$E_g$(Zn₂Te₃O₈) = 3.75 eV. Europium(II) oxide exhibits a gap of 1.12 eV.